| Crystal | $E_g$ (eV) |
|---|---|
| Tl₄CdI₆ | 2.8 |
| Tl₄PbSe₃ | 0.34 |